MnAl6 is a metal ($E_g$ = 0 eV). For Mo2Ti2AlC3, the bandgap is zero. Another example is Al0.66In1.34Se3, with a bandgap of around 2.2 eV. CoAl has a bandgap of 0 eV. It is a metal. Ba2AlSbS5 has a 2.57 eV bandgap. Ta3Al is a metal, with no bandgap.